{"formula": "SiC (F-43m, 6-layer polytype, in the basal plane, 300 K): Thermal conductivity in the basal plane at 300 K of SiC in the hexagonal 6H polytype (P63mc) instead of zinc blende; the 6H crystal's own value, not a difference from the cubic one", "source": "lab-measured", "value [W/(m K)]": 390}
{"formula": "SiC (P63mc, 4-layer polytype, in the basal plane, 300 K): Thermal conductivity in the basal plane at 300 K of the 4H polytype of SiC (P63mc), higher than the 390 W/(m K) of the 6H polytype in the same study", "source": "lab-measured", "value [W/(m K)]": 415}
{"formula": "SiC (F-43m, 6-layer polytype, along c, 300 K): Thermal conductivity along the c axis at 300 K of SiC in the hexagonal 6H polytype (P63mc) instead of zinc blende; the 6H crystal's own value, not a difference from the cubic one", "source": "lab-measured", "value [W/(m K)]": 320}
{"formula": "SiO2 (P42/mnm, 295 K): Room-temperature lattice thermal conductivity of pure single-crystal stishovite compressed to about 52 GPa, the onset of the transition to the CaCl2-type phase; it falls with pressure from 80 W/(m K) at ambient pressure (systematic uncertainty about 15-20%)", "source": "lab-measured", "value [W/(m K)]": 60}
{"formula": "Te2Mo (P63/mmc, along b, 300 K): Total in-plane thermal conductivity along b at 300 K of bulk MoTe2 in the distorted-octahedral 1T' phase (monoclinic P21/m, not ideal 1T); lower than the 19 W/(m K) in-plane value of the trigonal-prismatic 2H phase in the same study (uncertainty about 15%)", "source": "lab-measured", "value [W/(m K)]": 7.2}
{"formula": "BAs (F-43m, 295 K): Room-temperature thermal conductivity of a high-purity BAs crystal, which stays constant at about this value (no rise or fall within the ~15% uncertainty) as pressure goes from 0 to 30 GPa", "source": "lab-measured", "value [W/(m K)]": 1000}
{"formula": "Si (Fd-3m, 295 K): Upper end of the band (115-130 W/(m K)) of room-temperature thermal conductivities of diamond-cubic Si compressed from above 1 GPa up to the transition near 11 GPa, with no discernible pressure dependence within the band (146 W/(m K) at 0 GPa with the largest laser spot; the scatter is comparable to the spot-size effect)", "source": "lab-measured", "value [W/(m K)]": 130}
{"formula": "AlN (P63mc, film, along c, 300 K): Cross-plane (along [0001]) thermal conductivity at 300 K of a 50-period GaN/AlN superlattice with nominal layers of 16 nm GaN and 16 nm AlN; interfaces are interdiffused", "source": "lab-measured", "value [W/(m K)]": 10.1}